{"formula": "HfN (Fm-3m, film, 295 K)", "source": "measured", "plasma energy [eV]": 8}
{"formula": "TaS2 (P63/mmc, roughly, in the basal plane, from the integrated optical conductivity, on a single crystal)", "source": "measured", "plasma energy [eV]": 3}
{"formula": "La0.54Y0.46H2 (Fm-3m)", "source": "measured", "plasma energy [eV]": 4.2}
{"formula": "Cu (Fm-3m, by fitting optical data)", "source": "measured", "plasma energy [eV]": 8.8}